Values from experiment

ZrNi5 (F-43m): Relative increase of the cubic unit-cell volume of ZrNi5 for each Ni atom per formula unit replaced by Co (positive = expansion), over single-phase AuBe5-type ZrNi5-xCox with x = 0, 1 and 2 | experimental | value 0.84 % per Co atom per formula unit